Nb₃Al₂N is metallic, so its band gap is 0 eV. Molybdenum mononitride is a metal ($E_g$ = 0 eV). Take the band gap of silicon nitride to be about 5.05 eV. CH₄N₂O possesses a band gap of 6.18 eV. Mn₂As₄H₃₂S₁₆N₈'s band gap is approximately 2.31 eV. With a band gap of about 3.0 eV, thorium nitride fluoride is a semiconductor. Manganese carbodiimide is a wide-gap material whose band gap is 3.4 eV. $E_g$(MnAs₃H₄S₆N) = 2.08 eV. V₃N is a metal, with no band gap. Zr2.86N3.52O0.48 has a band gap of 1.75 eV.